What is the band gap of Ba0.75Sr1.25ZnWO6? It is approximately 3.58 eV.

Ba1.8H2.6I is a wide-gap material. Its band gap is 3.1 eV.